Bandgap
- strontium iron niobate: 2.06 eV
- YbFe4P12: 0 eV
- Ba2FeSbS5: 0.95 eV
- iron hemiboride: 0 eV
- ZnFe4CoO8: 1.31 eV
- CeFe4P12: 0.13 eV